| Material | Eg (eV) |
|---|---|
| CuInS0.8Se1.2 | 1.09 |
| copper germanium sulphide (Cu₂GeS₃) | 1.59 |
| Rb₆(PS₅)(P₂S₁₀) | 2.3 |
| SnS1.6Se0.4 | 1.9 |
| zinc sulfide (ZnS) | 3.67 |
| CdSnSCl₂ | 2.87 |